Values from experiment

When Bi0.18Ca0.82MnO3 (Pnma, charge-ordered distorted perovskite, for Mn, 9 K) is measured, the ordered moment is 3.5 μB. Researchers measured MnV2O4 (Fd-3m, roughly, at 5 K, by neutron diffraction, on a powder, for Mn) and found that its ordered moment is 4.2 μB. When NdMgPb (I4/mmm, powder, for Nd, 2 K) is measured, the ordered moment is 3.38 μB. When Sr2MnWO6 (P21/c, powder, for Mn, 2.4 K) is measured, the ordered moment is 4.54 μB. Researchers measured BaFe2S2.5Se0.5 (Cmcm, orthorhombic Cmcm spin ladder, for Fe, 6 K) and found that its ordered moment is 1.4 μB. When Cu3Mo2O9 (P21/m, powder, monoclinic P2_1/m, for Cu, 1.6 K) is measured, the ordered moment is 0.5 μB. Researchers measured Co3Sn2S2 (R-3m, roughly, at 8 K, by neutron diffraction, on co-aligned single crystals, for Co) and found that its ordered moment is 0.28 μB. When CoNi (Fm-3m, for Ni) is measured, the ordered moment is 0.65 μB. Researchers measured Ba2YbRuO6 (Fm-3m, powder, for Yb, 10 K) and found that its ordered moment is 1 μB. When FeCuO2 (R-3m, by neutron diffraction, for Fe) is measured, the ordered moment is 4.4 μB. When ErPdSn (Pnma, at 1.5 K, for Er) is measured, the ordered moment is 9 μB. Researchers measured VPO4 (Cmcm, at 2 K, by neutron diffraction, on a powder, for V) and found that its ordered moment is 0.8 μB.